For SrBiClO2, the band gap is 3.5 eV.

La0.92Bi1.08S3 is characterized by a band gap of 0.98 eV.

Bi2TeO5 is a wide-gap material. Its band gap is 3.21 eV.

CsBi2 is metallic, so its band gap is 0 eV.

The band gap of Bi2Se3 (0.27 eV) is narrower than that of Bi12GeO20 (3.25 eV).

Take the band gap of Pb7Bi4Se13 to be around 0.29 eV.

Bi2Fe4O9 has a band gap of 2.1 eV.

ZnBi12O20 exhibits a band gap of approximately 2.69 eV.

Bi4O5I2 exhibits a band gap of about 2.18 eV.